Values from experiment

[measured] SnTe (Fm-3m, film, 300 K): Slope of the signed band gap at 300 K against Sr fraction x in Sn1-xSrxTe films with a few percent Sr, from the linear fit Eg = |-110 + 7700x| meV to gaps found by modelling optical transmission spectra. The inverted gap of SnTe counts as negative, so the positive slope (77 meV per 1% Sr) means that Sr first closes the gap and then reopens it with normal band order: value = 7700 meV per unit x